The band gap in LiMgBi amounts to 0.4 eV.

Another example is lithium metaborate (LiBO₂), with a band gap of about 7.56 eV.